Ba2LaBiO6 has a 1.6 eV band gap.

For BaZnBi2, the band gap is zero.

How wide is the band gap in Cu2BaGeS4? It's 2.49 eV.

Ba3GeS5 possesses a band gap of 3.0 eV.